What is the band gap of CuN3? It is about 4.17 eV.

LaGdCuO4 has a wider band gap (1.8 eV) than KZrCuSe3 (0.9 eV).

ScCuCa0.05O2 exhibits a band gap of 3.93 eV.